Hf2Rh
Band-gap energy: 0 eV

NaRhO2
Band-gap energy: 1.8 eV

Rh2P
Band-gap energy: 0 eV

GdRh3B
Band-gap energy: 0 eV

Rh2S3
Band-gap energy: 0.8 eV

B2LaRh3
Band-gap energy: 0 eV